Some typical values of the band gap are 2.55 eV for K₂PdC₂, 4.32 eV for zinc cyanamide (ZnCN₂), 0 eV for Mo₃Al₂C, 5.47 eV for C (diamond), 2.45 eV for C₄H₄N₆O₅ and 0 eV for Mo₃C₂.